| Compound | $E_g$ (eV) |
|---|---|
| cesium palladium(IV) bromide (Cs2PdBr6) | 1.6 |
| Ce3PdIn11 | 0 |
| ScPdSb | 0.23 |
| Ta4Pd3Te16 | 0 |
| PdRhO2 | 0 |
| UPd2Si2 | 0 |
| LuPd3 | 0 |
| palladium monotelluride | 0 |
| Pd2ZrIn | 0 |
| Pd0.5Co0.5 | 0 |